The band-gap energy is 4.5 eV for NaYbO₂ and 3.9 eV for ZnBaOS.